RbVO3 possesses an energy gap of around 3.1 eV. What is the energy gap of HfV2? It has none, as it is a metal. For ScV0.6P0.4O4, E_g = 3.2 eV. It takes 2.0 eV to lift an electron across the energy gap of Cu3V2O8. Take the energy gap of Bi0.6Dy0.4VO4 to be 2.62 eV. The valence and conduction bands of Ca2V2O7 are separated by around 2.67 eV.